Table 1. Band gap of some solids
Material	$E_g$ (eV)
BiOI	1.79
Cs₂TiI₂Br₄	1.38
LiIO₃	4.37
Rb₂PtI₆	1.33
Cs₂Au₂I₆	1.31
Bi₄BrI₃O₄	1.78
Cs₃Cu₂I₅	3.8
Ce₃I(SiS₄)₂	2.92
NaAu(IO₃)₄	2.6
CsGeI₃	1.6